E_g(SrHgGeSe4) = 2.42 eV.

Hg3Te2UCl6 is a semiconductor whose band gap is 2.6 eV.

C4H19Cs19Hg7N4Se19 exhibits a band gap of 2.1 eV.

What is the band gap of Tl2SnHgSe4? It is 1.26 eV.

Cs2HgGe3S8 has a band gap of about 3.27 eV.

For Hg3In2Te6, E_g = 0.72 eV.